The band gap in chromia (Cr2O3) amounts to about 3.4 eV.

Barium titanium oxide (BaTiO3) is characterized by a band gap of about 3.22 eV.

Cd12Ge17B8O58 possesses a band gap of approximately 4.27 eV.

SrBi2O6 is characterized by a band gap of about 1.93 eV.

The band gap of lanthanum monoxide is 0 eV, as it is metallic.

The valence and conduction bands of bismuth stannate are separated by around 2.75 eV.

Going from vanadium dioxide to trilithium vanadate, the band gap rises from 0.65 eV to 3.87 eV.

Sr0.95La0.05TiO3 possesses a band gap of 3.02 eV.

Samarium orthoniobate is a wide-gap material whose band gap is 4.95 eV.